NbCu₃Se₄
Band gap: 2.14 eV

KHfCuSe₃
Band gap: 1.3 eV

EuCuBi
Band gap: 0 eV

YbCu₂Si₂
Band gap: 0 eV

SrNdCuS₃
Band gap: 1.94 eV

RbCuZrSe₃
Band gap: 0.95 eV